Another example is EuCu2SnSe4, with an energy gap of 1.55 eV.

Cu2ZnSiSe4 has an energy gap of 2.2 eV.

Cu7GeSe5I is characterized by an energy gap of 1.37 eV.

What is the energy gap of Cu3YS3? It is around 1.78 eV.